Values from experiment

- OsO2 (P42/mnm, 295 K): resistivity (experimental) 16 μΩ cm
- NbPtGe (Pnma, polycrystal, 300 K): resistivity (experimental) 195 μΩ cm
- NdNiO3 (Pnma, film, 16 nm, perovskite, 300 K): resistivity (experimental) 500 μΩ cm
- PtAl (P213, cubic chiral B20 (FeSi type), 300 K): resistivity (experimental) 51 μΩ cm
- VPtSi (Pnma, polycrystal, 300 K): resistivity (experimental) 226 μΩ cm
- USi3 (Pm-3m, 300 K): resistivity (experimental) 20 μΩ cm
- U2SnRh2 (P4/mbm, along c, 300 K): resistivity (experimental) 127 μΩ cm
- LaNi0.84Bi2.04 (P4/nmm, in the basal plane, 300 K): resistivity (experimental) 150 μΩ cm
- Tb (P63/mmc, along c, 295 K): resistivity (experimental) 101.5 μΩ cm
- Hg2Os2O7 (Fd-3m, 300 K): resistivity (experimental) 1000 μΩ cm
- Fe3NiN (Pm-3m, film, 50 nm, 300 K): resistivity (experimental) 101 μΩ cm
- Rh0.808Fe0.192 (Fm-3m, 295 K): resistivity (experimental) 39 μΩ cm
- Mo0.6Ta0.4 (Im-3m, 273 K): resistivity (experimental) 21.2 μΩ cm
- K(NiSe)2 (I4/mmm, polycrystal, 295 K): resistivity (experimental) 350 μΩ cm
- Fe3C (Pnma, polycrystal, 295 K): resistivity (experimental) 100 μΩ cm
- LaCrAsO (P4/nmm, polycrystal, 300 K): resistivity (experimental) 3800 μΩ cm
- Sm (R-3m, polycrystal, 295 K): resistivity (experimental) 94 μΩ cm
- CrPtGe (P63/mmc, polycrystal, 300 K): resistivity (experimental) 677 μΩ cm
- Hf2InC (P63/mmc, polycrystal, 295 K): resistivity (experimental) 20 μΩ cm
- Ti3AlC2 (P63/mmc, ceramic, hexagonal 312 MAX phase, 300 K): resistivity (experimental) 40 μΩ cm
- CoCr2Te4 (C2/m, 300 K): resistivity (experimental) 5000 μΩ cm
- PrNiO3 (Pnma, 300 K): resistivity (experimental) 400 μΩ cm
- CuAl2 (I4/mcm, 295 K): resistivity (experimental) 6.5 μΩ cm
- SrRuO3 (Pnma, film, 100 nm, perovskite, 297 K): resistivity (experimental) 223 μΩ cm